Laboratory data

composition	unit cell (measured)
BaSn2.8In0.2 (P63/mmc, hexagonal Ni3Sn type, 120 K)	a = 7.26 Å, c = 5.38 Å
W2O7 (Fd-3m)	a = 10.21 Å, 14.8 Å³ per atom
LuAl2Pd5 (I4/mmm)	c = 14.62 Å
Sr2CrReO6 (Fm-3m, powder)	a = 7.82 Å
C20H8N2S4 (P21/c, 173.1 K)	a = 25.72 Å, c = 17.06 Å
Ce0.09Co4Sb11.6Sn0.4 (Im-3, filled skutterudite, 298 K)	a = 9.04 Å
NiPS3 (C2/m)	a = 5.81 Å
KMnAs (P4/nmm, powder, 14 K)	c = 7.78 Å
ZrPbO3 (Pbam, 300 K)	a = 5.89 Å, b = 11.77 Å, c = 8.23 Å, 14.3 Å³ per atom
V2AlC (P63/mmc, powder)	a = 2.91 Å, c = 13.14 Å
Sr2NbInO6 (P21/c)	13.4 Å³ per atom
N2H10PO4F (P21/c)	9.2 Å³ per atom
NaYSiO4 (Pna21)	a = 11.13 Å, b = 5.13 Å, c = 6.39 Å, 13.0 Å³ per atom
TlPO4 (Cmcm)	a = 5.39 Å, b = 8.01 Å, c = 7.07 Å, 12.7 Å³ per atom
AcBr3 (P63/m)	a = 8.07 Å, c = 4.69 Å, 33.1 Å³ per atom
Rb2KIn0.98Ce0.02F6 (Fm-3m)	a = 9.09 Å
DyMn2Ge2 (I4/mmm, polycrystal, 300 K)	a = 3.99 Å, c = 10.86 Å
Ti4GaC3 (P63/mmc)	a = 3.07 Å, c = 23.44 Å
KI (Pnma)	a = 6.42 Å, b = 5.29 Å, c = 9.3 Å, 39.5 Å³ per atom
PrCoAsO (P4/nmm, powder)	a = 4.01 Å, c = 8.35 Å
KYbS2 (R-3m)	c = 21.81 Å
C9H5N3S (P-1, 293 K)	11.4 Å³ per atom
Yb4Cl6O (P63mc)	a = 9.15 Å, c = 6.89 Å, 22.7 Å³ per atom
C2N2S2Se (Pnma)	a = 9.89 Å, b = 13.04 Å, c = 4.42 Å
SrSnO3 (Pnma)	a = 5.7 Å, b = 8.05 Å, c = 5.7 Å, 13.1 Å³ per atom
CuSi2P3 (F-43m)	a = 5.25 Å
LiGa(CN)4 (P-43m, powder)	a = 5.87 Å
HfGa (Pbcm, polycrystal)	a = 9.16 Å, b = 8.51 Å, c = 5.64 Å
ZnS (P63mc)	c = 6.26 Å
C3H12O2N12 (P-1, 173 K)	9.0 Å³ per atom
CaMg2Sb2 (P-3m1)	a = 4.66 Å, c = 7.58 Å, 28.5 Å³ per atom
C6H10N4PbBr4 (P-1, phase III, triclinic double-chain, 150 K)	a = 6.01 Å, b = 9.42 Å, c = 13.46 Å